Band gap
- La4FeSb2S10: 1.0 eV
- Ga0.877In0.123As0.112Sb0.888: 0.58 eV
- InSb: 0.17 eV
- EuPd2Sb2: 0 eV